[experimental] LaNiSi (I41md, powder): unit cell = a = 4.178 Å, c = 14.066 Å
[experimental] CaGa2 (P63/mmc, powder): unit cell = a = 4.471 Å, c = 7.392 Å
[experimental] C7H8Cl2O4 (C2, 100 K): unit cell = 11.42 Å³ per atom
[experimental] Ti1.038Fe0.912Mn0.05H1.9 (Cmmm): unit cell = c = 2.834 Å
[experimental] NbI5 (P21/c): unit cell = a = 10.58 Å, b = 6.58 Å, c = 13.88 Å
[experimental] Co2MnGe (Fm-3m, L2_1 full Heusler): unit cell = a = 5.743 Å
[experimental] C10H8ClN3O2 (P-1, 294 K): unit cell = 11.29 Å³ per atom
[experimental] Nd6Mo10O39 (C2/c): unit cell = 15.30 Å³ per atom
[experimental] K2LiAlF6 (Fm-3m): unit cell = a = 7.842 Å, 12.06 Å³ per atom
[experimental] NiC2S2N2 (C2/m, 2 K): unit cell = 15.96 Å³ per atom
[experimental] CsAlH8N4 (P4/n): unit cell = a = 7.563 Å, c = 5.354 Å, 10.94 Å³ per atom
[experimental] NbO2 (I41/a, powder): unit cell = a = 13.7 Å, c = 5.99 Å
[experimental] Re0.02W0.98O3 (P21/c): unit cell = a = 7.305 Å, b = 7.534 Å
[experimental] PrCuSb2 (P4/nmm): unit cell = a = 4.306 Å, c = 10.164 Å
[experimental] Zn8Au5 (I-43m): unit cell = a = 9.27 Å, 15.32 Å³ per atom
[experimental] BaGaBO3F2 (P63/m): unit cell = a = 4.907 Å, c = 9.62 Å, 12.54 Å³ per atom
[experimental] H6C3O (P212121, 155 K): unit cell = a = 4.565 Å, b = 7.314 Å, c = 13.165 Å, 10.99 Å³ per atom
[experimental] Y2H2C (P-3m1): unit cell = a = 3.656 Å, c = 5.997 Å, 13.88 Å³ per atom
[experimental] TaNiTe5 (Cmcm): unit cell = a = 3.657 Å, b = 13.125 Å, c = 15.119 Å
[experimental] CaF2 (Fm-3m, nanostructure): unit cell = a = 5.462 Å
[experimental] CsPbBr2.7Cl0.3 (Pnma): unit cell = a = 8.224 Å, b = 11.731 Å, c = 8.194 Å
[experimental] C12H8O2S (P21, 123 K): unit cell = 11.09 Å³ per atom
[experimental] CdO2H0.24 (Pa-3): unit cell = a = 5.273 Å
[experimental] MoO3 (Pnma): unit cell = a = 13.825 Å, b = 3.694 Å, c = 3.954 Å, 12.62 Å³ per atom
[experimental] CdTe (F-43m, zinc blende): unit cell = a = 6.482 Å
[experimental] TlPH2O4 (P-1, 180 K): unit cell = 12.98 Å³ per atom
[experimental] K2SO4 (Pnma, 200 K): unit cell = a = 7.451 Å, b = 5.75 Å, c = 10.04 Å, 15.36 Å³ per atom
[experimental] Zr2Al (I4/mcm, powder): unit cell = a = 6.854 Å, c = 5.501 Å
[experimental] PrNi5Sn (P63/mmc, powder, 76 K): unit cell = a = 4.911 Å, c = 19.746 Å
[experimental] Li2CuO2 (Immm, powder, orthorhombic Immm): unit cell = a = 3.662 Å, b = 2.864 Å, c = 9.395 Å
[experimental] DyFe4Si2 (P42/mnm): unit cell = a = 7.169 Å
[experimental] Mn0.5Fe0.5Al2O4 (Fd-3m, 295 K): unit cell = a = 8.181 Å